| Crystal | Band gap (eV) |
|---|---|
| Sr0.95Ti0.995Cu0.005O3 | 3.3 |
| MgCu₂O₃ | 1.0 |
| CsHfCuSe₃ | 1.2 |
| Cu0.7Zn0.3 | 0 |
| cuprous nitride | 1.75 |
| Cu2.03Zn1.04Ge0.66Si0.31Se4 | 1.47 |